ScTc2 is metallic, so its bandgap is 0 eV. For ScV0.4P0.6O4, the bandgap is 3.61 eV. Take the bandgap of Ba2SrSc2Cu2S2O5 to be 3.12 eV. How wide is the bandgap in ScVO4? It's around 3.49 eV. The bandgap of B12Sc is 0 eV, as it is metallic. With a bandgap of 3.0 eV, Mg(ScS2)2 is a semiconductor.